| Crystal | $E_g$ (eV) |
|---|---|
| Yb(MnSb)₂ | 0.4 |
| MnSb₂S₄ | 1.0 |
| CuSbSe₂ | 1.1 |
| Al0.2Ga0.8Sb | 0.94 |
| RuSbTe | 0.5 |
| CsSbS₆ | 2.25 |